{"formula": "YbH2 (Pnma, powder): Slope of the bulk modulus of orthorhombic (Pnma) YbH2 with hydrostatic pressure (not uniaxial stress), B0' = dB/dP from a Murnaghan fit; positive means the crystal stiffens under compression. Uncertainty 0.45", "source": "experimental", "value [GPa per GPa]": 4.75}
{"formula": "CuSe (P63/mmc, powder): Slope of the bulk modulus of CuSe with pressure, K0' = dK/dP at zero pressure (diamond-anvil compression, not biaxial strain); third-order Birch-Murnaghan fit to room-temperature data up to 52 GPa, uncertainty 0.5; positive means it stiffens under compression", "source": "experimental", "value [GPa per GPa]": 4.1}
{"formula": "LiIO3 (P63): Slope of the bulk modulus with pressure, dB/dP (all-round compression, not biaxial strain), from room-temperature volumes up to 23 GPa with B0 = 39.2 GPa; positive means stiffening on compression", "source": "experimental", "value [GPa per GPa]": 3.787}